Nb4AlC3 is a metal, with no band gap. UAlRh is a metal (Eg = 0 eV).